Ca (Fm-3m): Temperature at which calcium changes from fcc (stable below) to bcc (stable above) at ambient pressure (uncertainty 2 K, no measurable hysteresis) | experimental | value 716 K
NiS2 (Pa-3, powder): Antiferromagnetic ordering (Neel) temperature, approximate, of NiS2 with 5% of the Ni replaced by Co; raised from 39.7 K in undoped NiS2, whose transition persists weakly alongside it | experimental | value 100 K
Ti2CuS4 (Fd-3m): Ferromagnetic Curie temperature of spinel CuCr1.6Ti0.4S4 (80% of the Ti in CuTi2S4 replaced by Cr) | experimental | value 257 K
Y2Ir2O7 (Fd-3m, polycrystal): Magnetic ordering temperature of the Ir moments with all Y replaced by In (x = 1, pyrochlore In2Ir2O7); antiferromagnetic, suggested to be all-in-all-out, with a very weak ferromagnetic moment | experimental | value 55 K
BaO (Fm-3m): Activation energy divided by Boltzmann's constant (about 2.8 eV) for diffusion into BaO of the blue colouration from excess metal, attributed to oxygen vacancies: D = 2500 exp(-32500/T) between 800 and 1300 degC | experimental | value 32500 K
Mn3GaC (Pm-3m, powder): Curie temperature: ferromagnetic order below it, paramagnetic above it | experimental | value 246 K
Cr2NiO4 (Fd-3m, powder): Temperature below which the cubic spinel distorts to tetragonal (Jahn-Teller transition) in undoped NiCr2O4, the reference for Cu substitution on the Ni site, which raises it | experimental | value 317 K
ZnCo3N (Pm-3m, film): Curie-Weiss temperature of paramagnetic Co3ZnN, fitted from 100 to 300 K; the negative sign means that the dominant exchange between Co spins is antiferromagnetic | experimental | value -80.13 K
Ca(FeAs)2 (I4/mmm): Temperature of the coupled antiferromagnetic (spin-density-wave) and tetragonal-to-orthorhombic transition with 1.9% of the Fe in CaFe2As2 replaced by Ru, down from 163 K undoped | experimental | value 116 K
U(SiRu)2 (I4/mmm): Antiferromagnetic transition temperature of the (U,Y)Ru2Si2 solid solution with 70% of the U replaced by Y (U0.3Y0.7Ru2Si2, on the Y-rich side) | experimental | value 15.3 K
CsVBr3 (P63/mmc): Néel temperature from magnetic susceptibility, below which the V spins order antiferromagnetically: antiparallel from one V plane to the next along the c-axis chains, with a 120° triangular arrangement between chains | experimental | value 20.3 K
HfFeGe (P-62m, powder): Upper bound on any magnetic ordering temperature, not a transition: HfFeGe is a Pauli paramagnet with an almost temperature-independent susceptibility, showing no ferromagnetic or antiferromagnetic order from 300 K down to this temperature, the lowest measured | experimental | value 3 K
FeNi3 (Pm-3m): Experimental chemical order-disorder transition temperature of FeNi3, above which the ordered L12 phase (Pm-3m) becomes the disordered fcc solid solution (Fm-3m) | experimental | value 790 K
Fe3Ge (Pm-3m): Curie temperature of cubic L1_2 Fe3Ge, below which the Fe spins order ferromagnetically (parallel, preferred direction <100>) | experimental | value 740 K
FeTe (P4/nmm, nanostructure, 32 nm): Néel temperature (paramagnetic to antiferromagnetic order) of a 32 nm thick tetragonal FeTe flake; it falls as the flake is thinned, to 45 K at 5 nm | experimental | value 70 K
MnCoGe (P63/mmc): Martensitic transition temperature with 5% of Ge replaced by Ga (hexagonal P63/mmc above it, orthorhombic Pnma below); lowered from the 650 K cited for undoped MnCoGe, so Ga stabilises the hexagonal phase | experimental | value 315 K
TaSe2 (P-3m1, polycrystal): Superconducting ordering temperature (resistive) of 1T-TaSeTe, with half of the Se replaced by Te, the highest among 1T-TaSe2-xTex polycrystals with x from 0.8 to 1.3 | experimental | value 0.73 K
Cr2CoO4 (Fd-3m, film, 40 nm): Ferrimagnetic ordering temperature of a CoCr2O4 (001) film on MgO whose tensile strain has relaxed (in-plane a = 8.315 A against 8.333 A in bulk, about -0.2%); close to bulk, and above the roughly 80 K onset in films at +1.1% tensile biaxial strain | experimental | value 93 K
Te2Pd (P-3m1): Bulk superconducting transition temperature of PdTe2 under 2.5 GPa of hydrostatic pressure (1.64 K at ambient pressure) | experimental | value 1.27 K
Nb3Rh (Pm-3n): Superconducting transition temperature of A15 Nb3Rh with 2% of the Rh atoms replaced by Pd (2.64 K without Pd in the same series) | experimental | value 2.5 K
Ni (Fm-3m, polycrystal): Ferromagnetic Curie temperature of Ni with 9.2 at.% Cr, lowered from 627 K in pure Ni | experimental | value 115 K
Fe2O3 (R-3c, powder): Upper bound on the Morin temperature (weakly ferromagnetic to collinear antiferromagnetic order) of Zn-doped hematite: Zn completely suppresses the transition from 296 K down to this lowest measured temperature | experimental | value 18 K
FeB (Pnma): Spin-glass-like freezing temperature (ac-susceptibility peak at 1 Hz) of Fe0.4Ni0.6B (60% of Fe replaced by Ni), which shows no long-range ferromagnetic order | experimental | value 10.8 K
SrTiO3 (Pm-3m, powder): Cubic-to-tetragonal (I4/mcm) antiferrodistortive ordering temperature with 2% of the Sr replaced by Ca, up from 105 K in undoped SrTiO3 | experimental | value 170 K